V₅Si₃ has no band gap: it is a metal. Ni₃Si is a metallic conductor, and has no band gap. The band gap in ReSi1.75 amounts to around 0.15 eV. NbSiAs is a metal, with no band gap. It takes 3.6 eV to lift an electron across the band gap of Mg0.457Mn0.543SiN2. What is the band gap of Ta₃Si? It has none, as it is a metal. The band gap in Sr₂Si₅N₈ amounts to around 4.68 eV. LaNi₉Si₄ is a metal (E_g = 0 eV). Take the band gap of FeSi to be about 0.06 eV. SiB₃ possesses a band gap of about 2.0 eV.